The band gap of Na₂La₂Ti₃O₁₀ is around 3.5 eV. The band gap of TiCo is 0 eV, as it is metallic. The valence and conduction bands of BT2 are separated by 3.4 eV. Ti0.995V0.005O2 possesses a band gap of about 3.21 eV. For Dy₄Ti(SeO)₄, E_g = 0.31 eV. OsTi has no band gap: it is a metal.